Laboratory data

Cr4Ru (Im-3m) by measurement -> unit cell a = 2.91 Å
BaCrF5 (P212121, powder) by measurement -> unit cell a = 4.947 Å